Table 8. Bandgap of some solids
Material	E_g (eV)
Ca2CdP2	1.98
Mg3P2	1.6